CuGaS1.5Se0.5 (Eg = 2.29 eV) is a semiconductor. What is the band gap of barium copper sulfide fluoride? It is approximately 3.2 eV. It takes 0.25 eV to lift an electron across the band gap of FePS. SnC2(SN)2 is a wide-gap material whose band gap is 3.37 eV. Consider SnS0.34Se1.66, which has a band gap of around 1.41 eV. The accepted value for the band gap of Ba2In2Si3O10S is around 4.64 eV.